Nb4AlC3 has a band gap of 0 eV. It is a metal.

CeCuAl3 is a metal, with no band gap.

CaAlSi is a metallic conductor, and has no band gap.

MgAlB4 is a metallic conductor, and has no band gap.